CsCuBr3 is a semiconductor with a band gap of 1.8 eV.

CsSnBr2.01Cl0.99 and CsSn0.28Ge0.72Br3 have band gaps of 2.1 and 2.3 eV, respectively.

The valence and conduction bands of CuBr are separated by around 2.99 eV.

NaBr has a band gap of 7.5 eV.

Ce3Br(SiS4)2 is a semiconductor whose band gap is 2.82 eV.

The conduction band of NbBr5 lies 2.0 eV above its valence band.

Te2Br has a band gap of approximately 0.6 eV.

CrSBr exhibits a band gap of 1.5 eV.

BaBrF exhibits a band gap of 8.3 eV.